How wide is the band gap in ZnSiP2? It's approximately 2.1 eV.

SiBiTe3 is known to have a band gap of 0.25 eV.

The valence and conduction bands of KCeSiS4 are separated by 2.68 eV.

YSi has no band gap: it is a metal.

The conduction band of CdSiO3 lies about 5.1 eV above its valence band.

TaGe1.5Si0.5 is a metal (Eg = 0 eV).

It takes 3.57 eV to lift an electron across the band gap of Na6Si3S8O.

RuSiTa has no band gap: it is a metal.

SrSiN2 is known to have a band gap of 4.2 eV.

Take the band gap of Cd4SiSe6 to be approximately 1.95 eV.